E_g(Rb2TiCu2S4) = 2.19 eV.

The band gap in CsHfCuSe3 amounts to approximately 1.2 eV.

The accepted value for the band gap of copper germanium sulfide (Cu2GeS3) is 1.59 eV.

How wide is the band gap in Cu0.675Ga0.62Ge0.365S2? It's 2.24 eV.

CuBi2O4 has a 1.75 eV band gap.

Cu2EuGeSe4 is a semiconductor. Its band gap is about 1.74 eV.

Ba3Fe2O5Cu2S2 is a semiconductor whose band gap is about 1.03 eV.

CaCuO2 possesses a band gap of 1.5 eV.

What is the band gap of Cu3LuS3? It is around 1.5 eV.

Cu3AsS3 has a band gap of 1.0 eV.